Dicopper telluride exhibits a forbidden gap of about 1.04 eV.

With a forbidden gap of about 0.26 eV, BaBiTe3 is a narrow-gap material.

How wide is the forbidden gap in CsZnGdTe3? It's 2.12 eV.

ZnCd4Te5 (E_g = 1.64 eV) is a semiconductor.